$E_g$(Ba₃GeTeS₄) = 2.5 eV. Ba₃GeO is a semiconductor whose band gap is about 0.58 eV. Ru₂Ge₃ (high-temperature)'s band gap is 0.34 eV. For MnGeN₂, $E_g$ = 2.5 eV. NbPtGe is metallic, so its band gap is 0 eV. $E_g$(RuSi0.5Ge0.5) = 0.2 eV. The valence and conduction bands of CuInGeSe₄ are separated by about 1.26 eV. What is the band gap of LaNi₂Ge₂? It has none, as it is a metal. Y₅Ge₃ is metallic, so its band gap is 0 eV. How wide is the band gap in La₃Ge₂S₈I? It's 3.1 eV.